Si0.046Ge0.945Sn0.009 (E_g = 0.7 eV) is a semiconductor. How wide is the bandgap in Si0.068Ge0.916Sn0.016? It's about 0.71 eV. K3Ta3Si2O13's bandgap is 4.1 eV. Consider Cu2ZnSiSe4, which has a bandgap of around 2.2 eV.